Table 8. Bandgap of some solids
Material	Eg (eV)
Te₂V₂O₉	2.0
BaBi₂Nb₂O₉	3.3
LaHfO₂N	3.35
ZnMn₂O₄	1.7